Experimental results

[experimental] PbS (Fm-3m, 970 K): Equilibrium solubility limit of silver in solid PbS at 970 K, as mol% of Ag2S dissolved (an upper bound): value = 0.4 mol% Ag2S